The valence and conduction bands of Li2CdGeS4 are separated by approximately 3.15 eV. Li2BaSiSe4's bandgap is about 2.47 eV. For lithium aluminum diselenide (LiAlSe2), E_g = 3.6 eV. LiGa0.55In0.45Te2 is a semiconductor. Its bandgap is approximately 1.84 eV. Lithium calcium aluminium fluoride (LiCaAlF6) has a 12.65 eV bandgap. The bandgap of lithium orthovanadate (Li3VO4) is approximately 3.87 eV.